Measurements on ZnFe2O4 (Fd-3m, powder) yield a unit cell of a = 8.419 Å.

Measurements on LiAlSe2 (Pna21, powder) yield a unit cell of a = 6.808 Å.

By experiment, one obtains for MgPb2WO6 (Pnma) a unit cell of a = 11.444 Å, b = 7.904 Å, c = 5.704 Å, 12.90 Å³ per atom.

By experiment, one obtains for CsZnFeF6 (Fd-3m) a unit cell of a = 10.421 Å.

Measurements on Ru2CrGe (Fm-3m, powder) yield a unit cell of a = 5.971 Å.

By experiment, one obtains for CeP2Pt4 (Pnma, 295 K) a unit cell of a = 7.317 Å, b = 4.173 Å, c = 15.421 Å, 16.82 Å³ per atom.

Measurements on ZnRh2O4 (Fd-3m) yield a unit cell of a = 8.54 Å, 11.12 Å³ per atom.

By experiment, one obtains for Li2WO4 (R-3, powder, trigonal, 300 K) a unit cell of a = 14.361 Å.

Measurements on Te4Pd9 (P21/c) yield a unit cell of 17.66 Å³ per atom.

Measurements on Mn3Sn (P63/mmc) yield a unit cell of a = 5.67 Å, c = 4.53 Å, 15.77 Å³ per atom.

By experiment, one obtains for Mg1.2Fe0.8SiO4 (Imma) a unit cell of a = 5.739 Å, b = 11.515 Å, c = 8.316 Å.

Measurements on HoNi2B2C (I4/mmm, 295 K) yield a unit cell of a = 3.518 Å, c = 10.528 Å.